The band gap is 1.88 eV for BaHf0.45Zr0.55S3, 2.37 eV for HgI, 2.42 eV for SrHgGeSe₄ and 0 eV for CaHg₅.